LiIn(IO3)4 and ZnI2 have band gaps of 4.27 and 4.75 eV, respectively.

The conduction band of LiI lies 6.1 eV above its valence band.

The band gap of BaBrI is 5.58 eV.

How wide is the band gap in CuTeI? It's 1.4 eV.

Another example is Cs2SnI5.28Cl0.72, with a band gap of 1.38 eV.